With a band gap of 2.08 eV, AsI3 is a semiconductor. C24H56BiI9N4 has a 1.58 eV band gap. The conduction band of Hg3S2I2 lies approximately 2.25 eV above its valence band. The valence and conduction bands of BaNbO(IO3)5 are separated by 3.64 eV. AgH3C4IN is characterized by a band gap of 2.92 eV. For CsNiI3, E_g = 1.47 eV.